The accepted value for the band gap of Zn0.33Cd0.67Se is about 1.99 eV. BaMo6Se8 is a metal, with no band gap. KZrCuSe3 is a semiconductor. Its band gap is 0.9 eV. What is the band gap of NaInS1.5Se0.5? It is about 2.89 eV. Na8Mn2(Ge2Se6)2 is a semiconductor with a band gap of about 1.95 eV. The conduction band of RhSe3 lies 0.7 eV above its valence band.